For Ag1.5Cu1.5PS4, the band gap is approximately 2.37 eV.

Another example is Sn4Se3S, with a band gap of 0.94 eV.

For NaBa4Ge3S10Cl, the band gap is approximately 3.49 eV.

Another example is Cu2Tl2SnS4, with a band gap of 1.4 eV.

Another example is Cr2S3, with a band gap of about 0.9 eV.

Cs2SnS14 possesses a band gap of 2.44 eV.